| Material | Band gap (eV) |
|---|---|
| Si0.046Ge0.945Sn0.009 | 0.7 |
| Cs2SnI0.43Cl5.57 | 3.32 |
| Tl4Sn5S12 | 1.51 |
| Na2SrSnS4 | 3.12 |